Cu3Au (Pm-3m) | measured | unit cell a = 3.74 Å
Bi2Fe4O9 (Pbam, powder, orthorhombic Pbam, 200 K) | measured | unit cell a = 7.98 Å, b = 8.44 Å, c = 6 Å
KCu7(TeO4)(SO4)5Cl (P4/ncc, powder, tetragonal nabokoite, 293 K) | measured | unit cell a = 9.8 Å, c = 20.52 Å
Sb2Pd (Pa-3) | measured | unit cell a = 6.46 Å
CuTi2S4 (Fd-3m, powder, cubic spinel) | measured | unit cell a = 10 Å
EuCuSeO (P4/nmm) | measured | unit cell a = 3.94 Å, c = 8.72 Å
Pt0.5Ag0.5 (Fm-3m) | measured | unit cell a = 3.98 Å
Mo2As3 (C2/m) | measured | unit cell b = 3.23 Å, c = 9.64 Å
TmAl2 (Fd-3m, powder) | measured | unit cell a = 7.78 Å
Cs2NaFeCl6 (Fm-3m, powder, 30 K) | measured | unit cell a = 10.28 Å
P (Cmce) | measured | unit cell a = 3.32 Å, b = 10.52 Å, c = 4.39 Å, 19.1 Å³ per atom
Be2SiO4 (R-3) | measured | unit cell a = 12.47 Å, c = 8.25 Å, 8.8 Å³ per atom
SrNiSn2 (Cmcm) | measured | unit cell a = 4.59 Å, b = 18.71 Å, c = 4.52 Å
H7C3N (P21/c, 220 K) | measured | unit cell 8.2 Å³ per atom
Sn0.828In0.124Pd3.048 (Pm-3m) | measured | unit cell a = 3.98 Å
Cu0.5Zn1.5P2O7 (C2/m) | measured | unit cell a = 6.67 Å, b = 8.24 Å, c = 4.53 Å
CuSO4 (Pnma, 100 K) | measured | unit cell a = 8.4 Å, b = 6.68 Å, c = 4.83 Å
HfP2H6O10 (P21) | measured | unit cell 11.4 Å³ per atom
Sb8Pb7S19 (C2/c) | measured | unit cell 25.5 Å³ per atom
Al3FeP4H8C6N4O16 (P-1, 296 K) | measured | unit cell 11.9 Å³ per atom
C31H27NO (P1) | measured | unit cell a = 7.28 Å, b = 9.46 Å, c = 18.43 Å
AgBiSe1.2S0.4Te0.4 (Fm-3m, 295 K) | measured | unit cell a = 5.87 Å
KYbP2O7 (P21/c, 298 K) | measured | unit cell 15.2 Å³ per atom
Ho2Ti2O7 (Fd-3m, cubic pyrochlore, 300 K) | measured | unit cell a = 10.1 Å